Cesium iodide (CsI)'s band gap is about 6.2 eV. The band gap in elemental iodine (I) amounts to approximately 1.3 eV. BiBr0.5I0.5's band gap is around 0.1 eV. The conduction band of BaPd(IO₃)₄ lies around 1.97 eV above its valence band. It takes approximately 1.52 eV to lift an electron across the band gap of Cs2SnI3.18Br2.82. What is the band gap of niobium(V) iodide (NbI₅)? It is approximately 1.0 eV.